ThO₂
Gap: 5.75 eV

AlTh₂
Gap: 0 eV

PtTh
Gap: 0 eV

ThTeO
Gap: 1.45 eV

ThSeO
Gap: 1.65 eV

RhTh
Gap: 0 eV

IrSi₃Th
Gap: 0 eV

ThIrSi
Gap: 0 eV

Th₃P₄
Gap: 0.43 eV

Ru₂Th
Gap: 0 eV